The forbidden gap is 2.16 eV in Sr2ZnCu2(SeO)2, against 1.95 eV in Cu2I2Se6.

YCu2 has a forbidden gap of 0 eV. It is a metal.

Cu3AsS4 has a 1.24 eV forbidden gap.